Experimental results

Measurements on TiSeS (P-3m1, 1T, CdI2-type, random S/Se distribution, 293 K) yield a unit cell of a = 3.468 Å, c = 5.879 Å.

By experiment, one obtains for C13H4BrF7NO2 (P-1, 100 K) a unit cell of 11.57 Å³ per atom.

Measurements on CsHSO4 (P21/c, 296 K) yield a unit cell of a = 8.214 Å, b = 5.809 Å, c = 10.984 Å.

Measurements on KCl0.85Br0.15 (Fm-3m) yield a unit cell of a = 6.332 Å.

Measurements on Hf3As (C2/c) yield a unit cell of 19.83 Å³ per atom.

Measurements on Sm4In21Pd10 (C2/m) yield a unit cell of 20.70 Å³ per atom.

By experiment, one obtains for VH16C6S2Cl2O (P21/c, 150 K) a unit cell of 11.56 Å³ per atom.

By experiment, one obtains for UCdO4 (Cmmm, powder) a unit cell of c = 3.514 Å.

Measurements on CaNi3 (R-3m, powder, trigonal, hexagonal setting) yield a unit cell of a = 5.052 Å, c = 24.45 Å.

Measurements on ZrN0.935 (Fm-3m, 93.5% dense) yield a unit cell of a = 4.579 Å.

Measurements on LaPtSb (P63mc, film, 40 nm) yield a unit cell of a = 4.56 Å, c = 8.287 Å.

By experiment, one obtains for Co0.2Mn0.8B (Pnma) a unit cell of a = 5.54 Å, b = 2.97 Å, c = 4.12 Å.

By experiment, one obtains for Ba2ZrTiO6 (Pm-3m) a unit cell of a = 4.095 Å.

By experiment, one obtains for SiF4 (I-43m) a unit cell of a = 5.41 Å, 15.83 Å³ per atom.

Measurements on LiSeCN (Pnma) yield a unit cell of a = 7.887 Å, b = 6.244 Å, c = 5.494 Å.

Measurements on C18H14N2S4 (P21/c, 295 K) yield a unit cell of a = 8.506 Å, b = 13.054 Å, c = 7.966 Å.

Measurements on C10H8Cl2I2N2Pd (P-1, 150 K) yield a unit cell of 13.85 Å³ per atom.

By experiment, one obtains for GdTaO4 (P2/c) a unit cell of a = 5.17 Å.

By experiment, one obtains for Ca4GdB3O10 (Cm) a unit cell of 12.49 Å³ per atom.

Measurements on C4S5O (Pc, 294 K) yield a unit cell of 18.66 Å³ per atom.

By experiment, one obtains for Lu2Fe14B (P42/mnm) a unit cell of a = 8.697 Å, c = 11.85 Å, 13.18 Å³ per atom.

By experiment, one obtains for Ni0.92Sn0.08 (Fm-3m) a unit cell of a = 3.596 Å.

Measurements on RuS2 (Pa-3) yield a unit cell of a = 5.611 Å, 14.72 Å³ per atom.

By experiment, one obtains for Cs2Ni3S4 (Fmmm) a unit cell of c = 14.552 Å.

Measurements on LiGaSi2O6 (C2/c, powder, 295 K) yield a unit cell of a = 9.593 Å, b = 8.584 Å, c = 5.284 Å.

By experiment, one obtains for FePO4 (P21/c, powder) a unit cell of b = 7.48 Å.

By experiment, one obtains for KInP2O7 (P21/c, 293 K) a unit cell of 14.16 Å³ per atom.

Measurements on Hf2InC (P63/mmc, powder) yield a unit cell of a = 3.304 Å.

Measurements on TaSnS2 (P63/mmc) yield a unit cell of a = 3.298 Å, c = 17.4 Å, 20.49 Å³ per atom.

By experiment, one obtains for BaSnF4 (Fm-3m) a unit cell of a = 6.194 Å.

By experiment, one obtains for NaNO3 (R-3c, 100 K) a unit cell of a = 5.066 Å, c = 16.577 Å.

Measurements on SiH2CCl3 (P21/c, 205 K) yield a unit cell of 19.73 Å³ per atom.